Reported measurements

Measurements on Cu6Sn5 (C2/c, polycrystal, load 0.098 N) yield a Knoop hardness of 5.76 GPa.
By experiment, one obtains for Ca3TaGa3Si2O14 (P321, (01-10) face, load 0.49 N) a Knoop hardness of 6.91 GPa.
By experiment, one obtains for KBr (Fm-3m) a Knoop hardness of 0.0588 GPa.
By experiment, one obtains for Ca3TaGa3Si2O14 (P321, (11-20) face, load 0.49 N) a Knoop hardness of 6.82 GPa.
Measurements on Si3N4 (P31c, (10-10) face, load 0.98 N) yield a Knoop hardness of 34.2 GPa.
By experiment, one obtains for GaAs (F-43m) a Knoop hardness of 7.5 GPa.
By experiment, one obtains for Ca3TaGa3Si2O14 (P321, (0001) face, load 0.49 N) a Knoop hardness of 6.86 GPa.
By experiment, one obtains for AlN (Fm-3m) a Knoop hardness of 30 GPa.